Experimental results

Task: give the experimental result for Ge2Sb2Te5 (P-3m1).
Answer: unit cell a = 4.22 Å, c = 17.18 Å

Task: give the experimental result for BaTeWO5F2 (P21/c, 293 K).
Answer: unit cell 15.17 Å³ per atom

Task: give the experimental result for Ti0.995Cu0.005O2 (I41/amd).
Answer: unit cell a = 3.789 Å, c = 9.545 Å

Q: What unit cell has been measured for SrCo1.7Ni0.3As2 (I4/mmm, ThCr2Si2-type tetragonal, 300 K)?
A: a = 3.976 Å, c = 11.53 Å.

Task: give the experimental result for La3Ni12.66B2.34 (P6/mmm).
Answer: unit cell a = 5.089 Å, c = 10.97 Å

Q: What unit cell has been measured for Bi2Zr2O7 (Fm-3m)?
A: a = 5.392 Å.

Q: What unit cell has been measured for LuMn6Ge6 (P6/mmm)?
A: a = 5.208 Å, c = 8.129 Å, 14.69 Å³ per atom.

Task: give the experimental result for CaAgP (P-62m).
Answer: unit cell a = 7.045 Å, c = 4.174 Å, 19.93 Å³ per atom